Si is a semiconductor. Its band gap is around 1.12 eV. The accepted value for the band gap of Sr₃SiO is about 0.84 eV. For Ir₂Si₂Th, the band gap is zero. The band gap of CFe₂Si₂Y₂ is 0 eV, as it is metallic.